Going from Bi2Te1.584S1.416 to K2Cu2ThS4, the band gap rises from 0.2 eV to 2.17 eV.

SrCdGeS4 is a semiconductor with a band gap of 2.6 eV.

The band gap in EuS amounts to around 1.65 eV.

The valence and conduction bands of CoC2(SN)2 are separated by 3.2 eV.

Cu4SnS4 is a semiconductor. Its band gap is about 0.92 eV.